Sn3Th is metallic, so its band gap is 0 eV.

Pd2SnTm is a metal, with no band gap.

The valence and conduction bands of SnS1.88Se0.12 are separated by around 2.01 eV.

Cu2NiSnSe4 is a semiconductor. Its band gap is around 1.1 eV.